EuCu5 is metallic, so its band gap is 0 eV.

Another example is CuI, with a band gap of 3.0 eV.

How wide is the band gap in CuInS2? It's about 1.53 eV.

The conduction band of Cu0.11Li0.89GaO2 lies about 3.0 eV above its valence band.

The valence and conduction bands of CuCl are separated by about 3.4 eV.

SrCu2O2 has a band gap of around 3.3 eV.